Laboratory data

[experimental] GeO2 (P42/mnm): Critical composition of the miscibility gap in rutile-type Ge1-xTixO2 at a pressure of 6.6 GPa: the Ti fraction x at the top of the solvus (near 1630 °C): value = 0.57 mole fraction TiO2